Ag0.5Ga0.5Ge0.5Se2's band gap is 1.86 eV. Ag₅Zn₈ is a metallic conductor, and has no band gap.